Values from experiment

Ba2MnTeO6 (Fm-3m, 2 K) was studied experimentally, and its unit cell equals a = 8.207 Å, 13.82 Å³ per atom.
As measured, Ba2CuClO2 (R-3m) is found to have a unit cell of a = 4.264 Å, c = 28.57 Å, 24.99 Å³ per atom.
As measured, ZnGeN2 (Pna21, powder) is found to have a unit cell of a = 5.467 Å, b = 6.446 Å, c = 5.191 Å.
As measured, Cd2CuP2O8 (P-1, 295 K) is found to have a unit cell of 12.51 Å³ per atom.
Li2PtF6 (P42/mnm, 150 K) was studied experimentally, and its unit cell equals a = 4.643 Å, c = 9.123 Å, 10.93 Å³ per atom.
Tl2N8S7 (Pnma) was studied experimentally, and its unit cell equals a = 11.38 Å, b = 9.281 Å, c = 11.714 Å, 18.19 Å³ per atom.
Ba2TlCuO5 (P4/mmm) was studied experimentally, and its unit cell equals a = 3.85 Å, c = 9.54 Å, 15.71 Å³ per atom.
As measured, Hf0.91Sc3.04Al12.05 (Pm-3m) is found to have a unit cell of a = 4.091 Å.
ScPtAl (Pnma, powder) was studied experimentally, and its unit cell equals c = 7.544 Å.
Cr2SiO4 (Fddd) was studied experimentally, and its unit cell equals a = 5.701 Å, b = 9.585 Å, c = 11.165 Å, 10.89 Å³ per atom.
As measured, C13H8S (P2/c, 173 K) is found to have a unit cell of 10.57 Å³ per atom.
As measured, Pr5C2Br9 (P21/c) is found to have a unit cell of 29.50 Å³ per atom.
As measured, V4O7 (P-1) is found to have a unit cell of 10.04 Å³ per atom.
As measured, Ce2Ti2O7 (P21) is found to have a unit cell of a = 7.76 Å, b = 5.51 Å, c = 12.99 Å.
As measured, SnSe (Pnma, powder) is found to have a unit cell of a = 11.497 Å, b = 4.151 Å, c = 4.452 Å.
As measured, C8H8ClNO6 (P-1, 223 K) is found to have a unit cell of 10.37 Å³ per atom.
UAsS (P4/nmm) was studied experimentally, and its unit cell equals a = 3.88 Å, c = 8.16 Å.
CeCr2B6 (Immm) was studied experimentally, and its unit cell equals a = 3.102 Å, b = 6.56 Å, c = 8.318 Å, 9.40 Å³ per atom.
As measured, Ba2CoH6O6 (P21/c, 298 K) is found to have a unit cell of 10.73 Å³ per atom.
As measured, Pd0.824In0.176 (Fm-3m) is found to have a unit cell of a = 3.944 Å.
GdMg (Pm-3m) was studied experimentally, and its unit cell equals a = 3.824 Å, 27.96 Å³ per atom.
Bi4Pb7Se13 (C2/m, 300 K) was studied experimentally, and its unit cell equals a = 13.991 Å, b = 4.262 Å, c = 23.432 Å.
Ca4ErB3O10 (Cm, powder, 295 K) was studied experimentally, and its unit cell equals a = 8.078 Å, b = 16.011 Å, c = 3.528 Å.
As measured, Mn2CrGa (Pm-3m) is found to have a unit cell of a = 2.969 Å.
As measured, CaSnO3 (Pm-3m) is found to have a unit cell of a = 3.945 Å, 12.28 Å³ per atom.
CeB2C2 (P4/mbm) was studied experimentally, and its unit cell equals a = 5.39 Å, c = 3.86 Å, 11.22 Å³ per atom.
As measured, KRuO4 (I41/a, powder, 3.5 K) is found to have a unit cell of a = 5.605 Å, c = 12.76 Å.
FeGeO3 (C2/c) was studied experimentally, and its unit cell equals 11.36 Å³ per atom.
As measured, TaRhTe4 (Pmn21, powder) is found to have a unit cell of a = 3.757 Å, b = 12.548 Å, c = 13.166 Å.
H16PdC4N2Cl4O2 (P21/c, 173 K) was studied experimentally, and its unit cell equals 10.59 Å³ per atom.
SrClF (P4/nmm) was studied experimentally, and its unit cell equals a = 4.126 Å, c = 6.958 Å, 19.74 Å³ per atom.
Cr2TeO6 (P42/mnm, powder) was studied experimentally, and its unit cell equals c = 9.014 Å.